Sr3Sc2Ag2Se2O5 is a semiconductor. Its energy gap is about 2.4 eV.

What is the energy gap of Ag3CuS2? It is 1.05 eV.

Ag2Te has a 0.06 eV energy gap.

Going from CdAg2(PS3)2 to AgAlS2, the energy gap rises from 2.49 eV to 3.13 eV.

NiAg2O2 is a metallic conductor, and has no energy gap.